Cu3NbS3.2Se0.8 is a semiconductor with a bandgap of 2.43 eV.

Nb₃Ir is a metallic conductor, and has no bandgap.

Pentaniobium trisilicide (Nb₅Si₃) has a bandgap of 0 eV. It is a metal.

Consider silver niobate (AgNbO₃), which has a bandgap of 2.8 eV.

The bandgap of NbPtGe is 0 eV, as it is metallic.

Lu₃NbO₇ is characterized by a bandgap of 3.8 eV.

The accepted value for the bandgap of Nb₃Se₁₂I is 0.2 eV.

The bandgap in potassium calcium niobate amounts to 3.5 eV.

The valence and conduction bands of niobium pentoxide are separated by 3.4 eV.

Nb₃Be₂ is a metal, with no bandgap.